Table 3. Bandgap of some solids
Material	Eg (eV)
Cd2P3Cl	1.87
Mn3P	0